Laboratory data

[experimental] La3(ReO5)2 (C2/m): unit cell = a = 7.9 Å, b = 7.87 Å, c = 7.12 Å
[experimental] Sr2BN2F (Pnma): unit cell = b = 3.9 Å
[experimental] C9H10BrNO (Cc, 173 K): unit cell = 10.7 Å³ per atom
[experimental] MoSi2 (I4/mmm, powder, tetragonal MoSi2-type): unit cell = a = 3.21 Å, c = 7.84 Å
[experimental] C4H8O5N2 (P21/c, 100 K): unit cell = 9.0 Å³ per atom
[experimental] BH4C3O2 (P-1, 293 K): unit cell = 9.3 Å³ per atom
[experimental] C10H7ClN4 (P-1, 293 K): unit cell = 10.7 Å³ per atom
[experimental] La2MgNi2 (P4/mbm): unit cell = c = 3.94 Å